Table 2. Band gap of some solids
Material	Eg (eV)
K0.8Fe1.6Se2	0.5
K2Sn2S5	2.36